Bandgap
- Bi₃In₅: 0 eV
- SnIn₄S₈: 2.0 eV
- Cu0.2Ag0.8InTe2: 0.93 eV
- LaIn₃: 0 eV